| Material | $E_g$ (eV) |
|---|---|
| Fe10Ti10O35 | 2.5 |
| C22H22N2O2S2 | 2.73 |